The band gap is 0 eV for Sr, 1.65 eV for Sr1.31Pb0.69GeSe4, 4.1 eV for SrS, 1.0 eV for SrB6, 1.95 eV for BaSrTa2(NO2)2, 1.3 eV for SrP2, 3.6 eV for SrSi6N8, 0 eV for SrPtAs, 0 eV for SrC6 and 3.63 eV for SrZnGeS4.